How wide is the band gap in BaHf0.176Zr0.824S3? It's 1.88 eV.

Cu2BaSnS4's band gap is approximately 1.95 eV.